Pt3In2 is a metal (Eg = 0 eV). For Pt2SnU2, the bandgap is zero.